Values from experiment

- CaMnSi (P4/nmm, powder, for Mn): ordered moment (measured) 2.84 μB
- TmMn2Ge2 (I4/mmm, polycrystal, for Tm, 2 K): ordered moment (measured) 6.63 μB
- Sr2IrO4 (I41/acd, tetragonal layered perovskite, for Ir, 4 K): ordered moment (measured) 0.208 μB
- CsVCl3 (P63/mmc, for V): ordered moment (measured) 1.97 μB
- Mn0.192Fe1.808AlB2 (Cmmm, for Fe, 8 K): ordered moment (measured) 1.25 μB
- TiAu (Pmma, at 2 K, by neutron diffraction, on a polycrystal, for Ti): ordered moment (measured) 0.15 μB
- CoTeMoO6 (P21212, powder, for Co, 10 K): ordered moment (measured) 3.13 μB
- Ta2NiO6 (P42/mnm, at 2 K, by neutron diffraction, on a powder, for Ni): ordered moment (measured) 1.93 μB
- TbTiSi (P4/nmm, powder, for Tb, 2 K): ordered moment (measured) 8.5 μB
- Ba2Cr3As2O2 (I4/mmm, powder, for Cr): ordered moment (measured) 2.298 μB
- BaMnAsF (P4/nmm, powder, tetragonal ZrCuSiAs-type, for Mn, 4 K): ordered moment (measured) 3.65 μB
- LaNi4Mn (P6/mmm, powder, for Ni, 30 K): ordered moment (measured) 0.21 μB
- Ca2MnReO6 (P21/c, at 2 K, by neutron diffraction, on a powder, for Mn): ordered moment (measured) 4.35 μB
- UGe2 (Cmmm, orthorhombic, for U): ordered moment (measured) 1.4 μB
- Nd2ZnIrO6 (P21/c, powder, monoclinic double perovskite, for Nd, 1.8 K): ordered moment (measured) 2.23 μB
- Sr3ZnRhO6 (R-3c, by neutron diffraction, on a powder, for Rh): ordered moment (measured) 0.7 μB
- Nd2Mo2O7 (Fd-3m, pyrochlore, for Mo, 1.6 K): ordered moment (measured) 1.3 μB
- ErRh2Si2 (I4/mmm, powder, for Er, 4.2 K): ordered moment (measured) 7.74 μB
- CePd2Al3 (P6/mmm, for Ce): ordered moment (measured) 0.38 μB
- Nd3Te4 (I-43d, at 1.5 K, by neutron diffraction, on a powder, for Nd): ordered moment (measured) 2.4 μB
- GdGa (Cmcm, powder, for Gd, 3.6 K): ordered moment (measured) 6.7 μB
- CoO (Fm-3m, for Co): ordered moment (measured) 3.98 μB
- Nd2CuO4 (I4/mmm, for Nd, 0.4 K): ordered moment (measured) 1.3 μB
- Ba2Cu3(ClO2)2 (I4/mmm, powder, for Cu, 5 K): ordered moment (measured) 0.61 μB